Laboratory data

SiC (F-43m, with the zero-point energy taken out) was studied experimentally, and its cohesive energy equals 6.48 eV per atom. BP (F-43m, with the zero-point energy taken out) was studied experimentally, and its cohesive energy equals 5.14 eV per atom. As measured, AlP (F-43m, with the zero-point energy taken out) is found to have a cohesive energy of 4.31 eV per atom. As measured, CaO (Fm-3m, with the zero-point motion left in, extrapolated to 0 K, from enthalpies of formation and atomisation) is found to have a cohesive energy of 5.47 eV per atom. MgO (Fm-3m, with the zero-point energy taken out) was studied experimentally, and its cohesive energy equals 5.2 eV per atom. W (Im-3m, with the zero-point energy taken out) was studied experimentally, and its cohesive energy equals 8.83 eV per atom. InSb (F-43m, with the zero-point energy taken out) was studied experimentally, and its cohesive energy equals 2.81 eV per atom.